| Material | Eg (eV) |
|---|---|
| Li₄MgGe₂S₇ | 4.12 |
| LiCu₃TiSe₄ | 1.86 |
| lithium bromide (LiBr) | 7.6 |
| lithium selenogallate (LiGaSe₂) | 3.57 |
| Li₂HgGeSe₄ | 2.27 |
| dilithium tetraborate (Li₂B₄O₇) | 10.1 |
| trilithium nitride (Li₃N) | 2.2 |
| Li₂MnSn₃S₈ | 1.28 |
| CsLi0.2W1.8O6 | 3.5 |
| lithium metaniobate | 4.0 |